Some typical values of the band gap are 2.24 eV for vanadium(V) oxide (V₂O₅), 3.59 eV for cadmium telluromolybdate (CdMoTeO₆), 0.07 eV for CaV₂O₄, 2.3 eV for BaY₂NiO₅, 2.6 eV for chromium(III) vanadate (CrVO₄), 2.5 eV for Fe₁₀Ti₁₀O₃₅, 8.1 eV for yttrium(III) phosphate, 3.26 eV for Zn0.95Mg0.05O, 3.7 eV for magnesium titanium trioxide and 3.25 eV for Bi₁₂GeO₂₀.